Ba0.999Eu0.001ClI possesses a band gap of 6.26 eV. How wide is the band gap in Ba4SiSb2Se11? It's 1.43 eV. What is the band gap of BaTi(PO4)2? It is 3.8 eV. The conduction band of Ba5Nb4O15 lies 3.8 eV above its valence band.